Experimental results

| composition | unit cell, experimental |
|---|---|
| Ba1.98Eu0.02SiO3.904N0.064 (Pnma) | c = 10.198 Å |
| K2YF5 (Pnma, 293 K) | a = 10.8 Å, b = 7.271 Å, c = 6.601 Å, 16.20 Å³ per atom |
| NaTaGeO5 (C2/c) | 12.75 Å³ per atom |
| Zn2AsHO5 (P-1) | b = 5.844 Å |
| BaPr2MnS5 (I4/mcm) | a = 7.887 Å, c = 13.8 Å, 23.84 Å³ per atom |
| Ca2RuO4 (Pbca, orthorhombic Pbca, antiferromagnetic insulator, 90 K) | a = 5.383 Å, c = 11.729 Å |
| Al4Bi2O9 (Pbam) | a = 7.722 Å, b = 8.112 Å, c = 5.703 Å, 11.91 Å³ per atom |
| Ba3LiN (P63/mmc, powder) | a = 8.182 Å, c = 6.922 Å |
| Se (P3221, powder) | a = 4.366 Å, c = 4.954 Å |
| UAlCo (P-62m) | a = 6.686 Å, c = 3.966 Å |
| LaBi (Fm-3m, rock salt) | a = 6.58 Å |
| C10H12N2O3 (P1, 298 K) | 10.47 Å³ per atom |
| AgSbPbS3 (P21/c) | 23.82 Å³ per atom |
| Nb0.916B2 (P6/mmm, 295 K) | a = 3.101 Å, c = 3.305 Å |
| KCoH3C3O6 (P6322, 293 K) | a = 7.012 Å, c = 8.427 Å, 12.82 Å³ per atom |
| FeBr2 (P-3m1) | c = 6.23 Å |
| RbMoOPO4Cl (P4/nmm, tetragonal, 293 K) | a = 6.459 Å, c = 7.459 Å |
| HfTe5 (Cmcm) | a = 3.974 Å, b = 14.492 Å, c = 13.73 Å, 32.95 Å³ per atom |
| CsTcNClO4 (P212121) | a = 6.376 Å, b = 8.552 Å, c = 11.406 Å, 19.44 Å³ per atom |
| MnVAgO4 (Pnma) | a = 9.539 Å, b = 6.813 Å, c = 5.332 Å |
| Rb2PbO3 (Cmc21) | a = 10.84 Å, b = 7.49 Å, c = 6.01 Å |
| C5H6O4NSBr (P21/c, 185 K) | 11.81 Å³ per atom |
| Ba6Na2Cr2Ru2O17 (P63/mmc) | a = 5.841 Å, c = 29.552 Å, 15.05 Å³ per atom |
| C4H7ClN5 (P-1, 293 K) | 9.63 Å³ per atom |
| SiPbO3 (P2/c) | 14.79 Å³ per atom |
| KZnB3H12 (R3, 100 K) | a = 7.629 Å, c = 10.977 Å, 10.85 Å³ per atom |
| DyZrSb (I4/mmm, powder) | a = 4.24 Å |
| Mn2SiO4 (Pnma) | c = 4.906 Å |
| Y0.588Lu0.392Bi0.02VO4 (I41/amd) | a = 7.082 Å, c = 6.268 Å |
| Li4GeS4 (Pnma) | a = 14.034 Å, b = 7.755 Å, c = 6.15 Å, 18.59 Å³ per atom |
| ErCo4Ga (P6/mmm, 295 K) | a = 4.963 Å, c = 4.024 Å |
| Zn0.864Co0.136O (P63mc, 295 K) | a = 3.252 Å, c = 5.204 Å |